Reported measurements

By experiment, one obtains for CsPb2Cl5 (I4/mcm, powder) a unit cell of a = 8.13 Å, c = 14.767 Å.
Measurements on Na2H18SO9 (P4322) yield a unit cell of a = 9.337 Å, c = 12.783 Å, 9.29 Å³ per atom.
By experiment, one obtains for TiPt3 (Pm-3m) a unit cell of a = 3.897 Å, 14.80 Å³ per atom.
By experiment, one obtains for Mn2.9Ga (I4/mmm, 300 K) a unit cell of a = 3.907 Å, c = 7.1 Å.